Values from experiment

[measured] AlN (P63mc, film, (10-10) face, photoluminescence free-exciton peak plus 74 meV binding energy, 10 K): band gap = 6.1 eV
[measured] AgBi2I7 (Fd-3m, UV-vis absorption): band gap = 1.72 eV
[measured] MgTi2O5 (Cmcm): band gap = 3.4 eV
[measured] InAs0.50Sb0.50 (F-43m, zinc blende, magneto-infrared transmission, 5 K): band gap = 0.11 eV
[measured] In2O3 (Ia-3, cubic bixbyite, photoemission): band gap = 2.7 eV
[measured] LiCaMgSiN3 (C2/m, powder, UV/vis reflectance edge): band gap = 4.6 eV
[measured] LiLaMgWO6 (C2/m, powder, UV-vis diffuse reflectance): band gap = 3.7 eV
[measured] Sb2Se1.42S1.58 (Pnma, nanostructure, room-temperature UV-vis-NIR absorption): band gap = 1.33 eV
[measured] Zn2PN3 (Cmc21, powder, diffuse reflectance, 295 K): band gap = 3.8 eV
[measured] Ca6As1.01Sb0.99N2 (Pm-3m, UV/Vis reflectance): band gap = 1.5 eV
[measured] Nb2O5 (Pbam, powder, orthorhombic T-phase, UV-vis spectroscopy): band gap = 3.42 eV
[measured] Yb(MnSb)2 (P-3m1, thermal activation of resistance): band gap = 0.4 eV